Reported measurements

formula	value (measured) [Sn atoms per formula unit]
Sb2Pt (Pa-3, polycrystal): Upper bound on the solubility of Sn on the Sb site of PtSb2: the lowest nominal x tried in PtSb2-xSnx at which powder X-ray diffraction shows a second phase (x = 0.1 is 5% of the Sb atoms); more lightly doped samples were single-phase pyrite type	0.1